CsZnAgS2 possesses a band gap of 2.12 eV. The valence and conduction bands of Rb2Au2Cd2S4 are separated by about 2.81 eV.